Some typical values of the band gap are 2.25 eV for CsSbS₆, 0.26 eV for Ca(ZnSb)₂, 0.82 eV for Mg₃Sb₂, 2.98 eV for Cs₄MnSb₂Cl₁₂, 2.9 eV for InSbMoO₆, 1.64 eV for Cs₂AgSbBr₆, 0 eV for SrPt₂Sb₂, 2.44 eV for Y₂GdSbO₇, 3.4 eV for Sb₄Cl₂O₅ and 0.28 eV for Mg3Sb1.5Bi0.5.